ScP
Bandgap: 1.1 eV

LaCoPO
Bandgap: 0 eV

Na3In2P3
Bandgap: 1.27 eV

WP2
Bandgap: 0 eV

EuNi2P4
Bandgap: 0 eV

P (black)
Bandgap: 0.3 eV

Na3PS4
Bandgap: 4.05 eV

MgSiP2
Bandgap: 2.03 eV

TlDyP2Se6
Bandgap: 2.03 eV

V2PO5
Bandgap: 0.48 eV